Y2Ta2O5N2 has an energy gap of about 2.2 eV.

Li0.02Mg0.99Zr0.99N2 is a semiconductor. Its energy gap is about 2.0 eV.

The conduction band of RbTaN2 lies around 2.5 eV above its valence band.

La3Ni2B2N3 is a metal, with no energy gap.

For copper(I) azide, Eg = 4.17 eV.

CsTaN2 is a semiconductor. Its energy gap is 2.2 eV.